| Material | $E_g$ (eV) |
|---|---|
| YbNi4As2 | 0 |
| HfNi2Sn | 0 |
| Ni3Ga | 0 |
| SrNiSn3 | 0 |